TlBiP₂Se₆ has a bandgap of about 1.23 eV. What is the bandgap of TlSbSe₂? It is 0.82 eV.